CsMg0.25W1.75O6
Band gap: 3.5 eV

Cs2Au2Br6
Band gap: 1.6 eV

CsYSiS4
Band gap: 3.8 eV

Cs2Ag2SnS4
Band gap: 2.72 eV

Cs2MgSn3Se8
Band gap: 1.92 eV

Cs2Te
Band gap: 3.3 eV